Band gap
- C₁₆H₂₄Cl₄CuN₂: 2.53 eV
- Cu₂PHO₅: 3.2 eV
- H₂: 15.0 eV
- CsH₃(SeO₃)₂: 4.77 eV
- KH₃(SeO₃)₂: 4.88 eV
- C₅H₆IN₃O₂: 2.53 eV
- C₁₀H₈: 5.0 eV
- C₄H₄N₆O₅: 2.45 eV
- C₈H₂₂N₂OBi₂I₈: 1.91 eV
- C₁₄H₁₀: 3.9 eV